Cs2Ag2SnS4 is characterized by a band gap of around 2.72 eV. How wide is the band gap in stannous oxide (SnO)? It's about 0.7 eV. What is the band gap of PtSn4? It has none, as it is a metal. Gd2SnSe5 has a band gap of 1.7 eV. AuSn2 is a metal ($E_g$ = 0 eV). SnS0.34Se1.66 is a semiconductor. Its band gap is 1.41 eV.